thallium monochloride
Band gap: 3.2 eV

TlSbP2Se6
Band gap: 1.68 eV

elemental thallium
Band gap: 0 eV

TlMo6Se8
Band gap: 0 eV

Tl2Hg3Se4
Band gap: 1.57 eV

Tl2Ge2S5
Band gap: 2.6 eV

Tl3Y
Band gap: 0 eV

dithallium tritelluride
Band gap: 0.7 eV

Tl3SbS3
Band gap: 1.8 eV

TlTaS3
Band gap: 0.78 eV